| Crystal | E_g (eV) |
|---|---|
| Ca3WO6 | 3.6 |
| WC | 0 |
| CsIn0.33W1.67O6 | 3.5 |
| WO3 | 2.7 |
| Ba2CoWO6 | 2.46 |
| Pb2WO5 (C2/m) | 3.9 |